Bi₂MoO₆ is known to have a band gap of approximately 2.7 eV.

Tc₃Mo has a band gap of 0 eV. It is a metal.

HfMo₂ has no band gap: it is a metal.

TlMo₆Se₈ is a metal (E_g = 0 eV).

The band gap of GdMo₆Se₈ is 0 eV, as it is metallic.

MoBe₁₂ is a metal, with no band gap.

What is the band gap of AgMo₆S₈? It has none, as it is a metal.

Sr₂CaMoO₆ is known to have a band gap of approximately 2.7 eV.

For ScMo₆S₈, the band gap is zero.

IrMo₃ is a metal, with no band gap.